Experimental results

| formula | highest zone-centre phonon [cm⁻¹], measured |
|---|---|
| BAs (F-43m, zinc blende, 294 K) | 698 |
| ZrS2 (P-3m1, powder, 1T trigonal (phase I)) | 332.7 |
| ErPO4 (I41/amd, 295 K) | 1060 |
| CaCO3 (R-3c, powder, calcite) | 1440 |
| Ca2MgWO6 (P21/c, powder) | 836 |
| GaAs0.525P0.475 (F-43m) | 364.8 |
| BaFe2Se3 (Pnma, 20 K) | 296.5 |
| SrMnO3 (Pm-3m, film, perovskite, 300 K) | 497 |
| Li2S (Fm-3m, powder) | 373 |
| BaH2Cl2O7 (C2/c, 90 K) | 3582 |
| Bi(BO2)3 (C2, 300 K) | 1484 |
| Tl2SiF6 (Fm-3m, powder) | 690 |
| Ba2CuGe2O7 (P-421m, 300 K) | 838 |
| Sm2MnNiO6 (P21/c, nanostructure) | 641 |
| CuInS2 (I-42d) | 328 |
| K0.11H0.15MnO2.05 (I4/m, nanostructure) | 753 |
| GaSb0.942Bi0.058 (F-43m, film, 295 K) | 225 |
| Na2C2O4 (P21/c) | 1643 |
| Ni(OH)2 (P-3m1, powder) | 3634 |
| SmVO4 (I41/amd) | 877 |
| C6H10N20O6 (P-1) | 3432 |
| MoS2 (P63/mmc, 300 K) | 470 |
| ErFeO3 (Pnma, 295 K) | 643 |